Cs₂Au₂Br₆'s band gap is 1.6 eV. EuAuAs is a metal (E_g = 0 eV). Cs₃AuP₂Se₈ is a semiconductor. Its band gap is around 2.24 eV. CsAu is a semiconductor. Its band gap is 2.5 eV.